Values from experiment

Cu2.09Zn1.06Ge0.95Se4 (I-4, diffuse reflectance) | measured | band gap 1.31 eV
Li3AlP2 (Cmce, powder, UV-Vis reflectance) | measured | band gap 2.45 eV
BN (F-43m, zinc blende, luminescence excitation spectroscopy, 8 K) | measured | band gap 6.36 eV
BaNb2O6 (C2221, powder, diffuse reflectance) | measured | band gap 3.84 eV
Tl2In2SeS3 (C2/c, absorption edge from transmission and reflection) | measured | band gap 2.16 eV
PbS (Fm-3m, nanostructure, 5.9 nm) | measured | band gap 0.64 eV
BaCu2SnS4 (P3221, powder) | measured | band gap 1.96 eV
InAs0.13P0.87 (F-43m, photoluminescence, 4 K) | measured | band gap 1.3 eV
SrHgSnS4 (Ama2, powder) | measured | band gap 2.72 eV
SrNa2SiS4 (R3c, powder, diffuse reflectance, 295 K) | measured | band gap 3.87 eV
ZnSnP2 (I-42d, band-to-band photoluminescence, 295 K) | measured | band gap 1.69 eV
Sr1.31Pb0.69GeSe4 (Ama2, optical) | measured | band gap 1.65 eV
EuCu2SnSe4 (Ama2, powder, diffuse reflectance) | measured | band gap 1.55 eV
Sn0.97Cu0.03O2 (P42/mnm, film, optical transmission) | measured | band gap 3.8 eV
Zn0.72Mg0.28O (P63mc, film, spectroscopic ellipsometry) | measured | band gap 3.61 eV
Y0.90Dy0.05Na0.05VO4 (I41/amd, optical absorption / diffuse reflectance) | measured | band gap 3.69 eV